| Compound | Eg (eV) |
|---|---|
| InP | 1.35 |
| In2FeS3.6Se0.4 | 1.33 |
| Tl2InGaTe4 | 0.88 |
| InSb2S4Cl | 1.8 |
| BaIn2Se4 | 2.62 |
| U2Pd2In | 0 |
| Zn5In2S8 | 2.84 |
| Na3InP2 | 1.37 |
| AgIn5S8 | 1.8 |
| NaInS0.5Se1.5 | 2.48 |